Researchers measured H6C4N6O (Cc, 296 K) and found that its unit cell is 9.79 Å³ per atom.
Researchers measured LiDyS2 (R-3m) and found that its unit cell is a = 3.897 Å, c = 18.47 Å.
When Co1.7Ni0.3Zn11 (I-43m, 293 K) is measured, the unit cell is a = 8.995 Å.
When LaBiS2O (P21/m) is measured, the unit cell is a = 4.077 Å, b = 4.062 Å, c = 13.885 Å.
Researchers measured ErSiIr (Pnma) and found that its unit cell is a = 6.735 Å, b = 4.159 Å, c = 7.444 Å, 17.38 Å³ per atom.
When ZrCo3B2 (R-3m, polycrystal) is measured, the unit cell is a = 8.427 Å, c = 9.128 Å.
Researchers measured KLiS (P4/nmm) and found that its unit cell is a = 4.318 Å, c = 6.962 Å.
When C9H10N2 (P21, 153 K) is measured, the unit cell is a = 6.048 Å, b = 7.312 Å, c = 9.024 Å.
When Ni2P (P-62m) is measured, the unit cell is a = 5.859 Å, c = 3.382 Å, 11.17 Å³ per atom.
When SmInAu2 (Fm-3m) is measured, the unit cell is a = 6.973 Å, 21.19 Å³ per atom.
When SrPdSi3 (I4mm, powder) is measured, the unit cell is a = 4.296 Å.
Researchers measured TiAl2 (I41/amd) and found that its unit cell is a = 3.967 Å, c = 24.297 Å.
When Y2O3 (Ia-3) is measured, the unit cell is a = 10.596 Å, 14.87 Å³ per atom.
Researchers measured MoSi2 (I4/mmm, powder, tetragonal MoSi2-type) and found that its unit cell is a = 3.205 Å, c = 7.845 Å.
When LiBPt3 (P-62m) is measured, the unit cell is a = 9.236 Å, c = 2.768 Å, 13.63 Å³ per atom.
When BaY0.25Gd0.75Mn2O5 (P4/nmm) is measured, the unit cell is a = 5.575 Å, c = 7.679 Å.
When Rb2GeS3 (C2/m, 296 K) is measured, the unit cell is 30.40 Å³ per atom.
Researchers measured K0.3Ni0.15Mn0.85O2 (C2/m, powder, monoclinic P3 layered oxide) and found that its unit cell is a = 5.118 Å, b = 2.86 Å, c = 7.181 Å.
Researchers measured Re2Cl5O4 (P1) and found that its unit cell is 22.82 Å³ per atom.
Researchers measured LiMgSb (F-43m, powder, cubic MgAgAs type (C1b, half-Heusler), 300 K) and found that its unit cell is a = 6.622 Å.
Researchers measured Cs2HgCl4 (Pnma) and found that its unit cell is a = 9.789 Å, b = 7.541 Å, c = 13.418 Å, 35.38 Å³ per atom.
Researchers measured UNiC2 (P4/nmm, polycrystal) and found that its unit cell is a = 3.512 Å, c = 7.339 Å.
Researchers measured FeBiO3 (R3c, polycrystal, 300 K) and found that its unit cell is a = 5.575 Å, c = 13.865 Å.
Researchers measured Ca3AsBr3 (Pm-3m) and found that its unit cell is a = 5.91 Å.